The conduction band of CdSe0.4Te0.6 lies 1.4 eV above its valence band. Zn0.92Cd0.08Se's bandgap is 2.61 eV. For InSb₂Se₄Br, Eg = 1.35 eV. RbAgSe₄'s bandgap is approximately 1.58 eV.